Co0.3333TiS2 is a metal, with no band gap.

Sr₂Co(BO₃)₂ has a band gap of 3.5 eV.

For UCoGa, the band gap is zero.

CeCo₂Si₂ is a metallic conductor, and has no band gap.

CoSc is metallic, so its band gap is 0 eV.

What is the band gap of Y₃Co? It has none, as it is a metal.